Energy gap
- CsI₃: 1.79 eV
- Cs₃Sb₂I₉: 2.04 eV
- SrIBr: 5.7 eV
- SbI₃: 2.3 eV
- KIO₃: 4.02 eV
- Bi₄O₅I₂: 2.18 eV
- AsI₃(S₈)₃: 2.31 eV
- Cs₂SnI₃Br₃: 1.43 eV
- Cs₅Cu₃Cl₆I₂: 3.74 eV
- CsMoO₃(IO₃): 3.1 eV